Some typical values of the band-gap energy are 1.1 eV for CuSbSe₂, 1.88 eV for Cu2CdGeS3.2Se0.8, 2.9 eV for Na₂ZnSe₂, 4.05 eV for MgSe, 0.7 eV for RhSe₃ and 1.43 eV for Cu2GeS1.8Se1.2.